[measured] Ag0.87Sn0.13 (Fm-3m): unit cell = a = 4.142 Å
[measured] AgH6C4N3 (I-42d, 291 K): unit cell = a = 15.203 Å, c = 5.019 Å, 10.36 Å³ per atom
[measured] Sr2Cu(BO3)2 (Pnma): unit cell = a = 7.612 Å
[measured] C4H4N6S2 (C2/c, 293 K): unit cell = a = 14.052 Å, b = 6.404 Å, c = 9.928 Å
[measured] Ba2PCl (R-3m): unit cell = a = 4.631 Å, c = 22.71 Å
[measured] YCo4Al (P6/mmm, 295 K): unit cell = a = 4.998 Å, c = 4.026 Å
[measured] CHON (Pna21, 293 K): unit cell = a = 8.412 Å, b = 12.646 Å, c = 6.563 Å, 10.91 Å³ per atom
[measured] V5O9 (P-1): unit cell = c = 8.353 Å
[measured] Eu4Au2O9 (Pbcn): unit cell = a = 11.824 Å, b = 5.992 Å, c = 11.801 Å, 13.94 Å³ per atom
[measured] Sr4Mn3Ge3O15 (P63/m, 293 K): unit cell = a = 11.228 Å, c = 6.082 Å, 13.28 Å³ per atom
[measured] CsZn4As3 (P4/mmm, 200 K): unit cell = a = 4.179 Å, c = 10.571 Å, 23.08 Å³ per atom
[measured] Cr0.89Al0.11N (Fm-3m, film): unit cell = a = 4.168 Å